Table 9. Energy gap of some solids
Material	Eg (eV)
CeRh2	0
LuRh5	0
NbPRh	0
Rh2Te	0
Rh7B3	0
Bi3Rh	0
Rh2S3	0.8
Rh3La7	0
PuRh2	0
Ca3Ge13Rh4	0